Band gap
- SnPbO₃: 2.8 eV
- PbBi₂O₆: 1.92 eV
- Pb: 0 eV
- PbSnS₃: 1.05 eV